How wide is the band gap in AgGaSnSe4? It's 1.7 eV. In0.91Ga0.09As is a narrow-gap material with a band gap of about 0.47 eV.